Rb2CuCl2Br2 is a semiconductor. Its band gap is 1.88 eV. What is the band gap of CuInSnSe4? It is 0.71 eV.